Values from experiment

compound	Poisson's ratio (lab-measured)
BP (F-43m, polycrystal)	0.15
Cr2GeC (P63/mmc)	0.29
TaC0.98 (Fm-3m, 300 K)	0.21
Ti4HfC4N (Fm-3m)	0.17